Band gap
- Ca3N2: 1.55 eV
- Ca3Co4Sn13: 0 eV
- K2CdSnS4: 2.2 eV
- Ca2CdTeO6: 3.9 eV
- BaCd2P2: 1.46 eV
- Cu2CdSnS4: 1.38 eV